Table 2. Bandgap of some solids
Material	$E_g$ (eV)
dysprosium	0
NaEr(MoO4)2	3.69
ErPdSb	0.28
Lu0.5Er0.5VO4	3.68
CeErS3	1.3
EuErCuS3	1.93
elemental erbium	0
ErMn6Sn6	0
EuErCuSe3	1.79
erbium sesquisulfide (Er2S3)	2.58